URuGa is a metal, with no gap.

PuGa3 is a metal (Eg = 0 eV).

Ga0.917In0.083As0.079Sb0.921 (Eg = 0.62 eV) is a semiconductor.

Another example is GaTe0.6Se0.4, with a gap of 1.78 eV.

The gap of Ga0.6In1.4Se3 (2.09 eV) is narrower than that of AgGaSiSe4 (2.63 eV).